The band gap is 0.33 eV for PbS0.5Se0.5, 2.24 eV for GaS0.37Se0.63, 4.02 eV for Ca2Sb2O7, 4.01 eV for K2SbF2Cl3, 0 eV for BaPt2Sb2, 3.27 eV for Rb7Sb3Cl16, 0 eV for V3Sb2, 0.17 eV for Sb1.97Cr0.03Te3, 0 eV for RuSb and 0.52 eV for Eu(CdSb)2.